Experimental results

- GaH10C2SeN2O3F3 (P21/c, 293 K): unit cell (lab-measured) 9.0 Å³ per atom